Some typical values of the band gap are 2.2 eV for zinc germanium diphosphide (ZnGeP2), 2.69 eV for ZnBi12O20, 1.82 eV for Zn0.11Cd0.89Se, 2.21 eV for ZnP2 (P41212), 1.41 eV for Cu1.85Zn0.66Cd0.44SnS4.1 and 3.35 eV for zinc monoxide (ZnO).